BaHf0.54Zr0.46S3 is a semiconductor whose forbidden gap is 1.94 eV. Zr4Rh2O is a metal, with no forbidden gap.